Table 9. Band gap of some solids
Material	Eg (eV)
CuGaSSe	2.08
Cs2MgSn3Se8	1.92